Laboratory data

C (P63/mmc): Approximate sample bias of the deeper of two resonant levels at an isolated pair of substitutional O atoms (on sixth-nearest-neighbour sites, assigned by comparison with simulated STM images) in the surface layer of graphite. Negative means an occupied state below the Fermi level; undoped graphite shows no such peak by measurement -> value -0.25 V